CsWF6 (R-3, powder) | experimental | unit cell a = 7.85 Å
EuCl2 (Pnma, powder) | experimental | unit cell b = 4.5 Å
C2HO2Cl3 (P21/c, 105 K) | experimental | unit cell 18.0 Å³ per atom
C20H14N2O2S4 (P21/c, 298 K) | experimental | unit cell b = 4.98 Å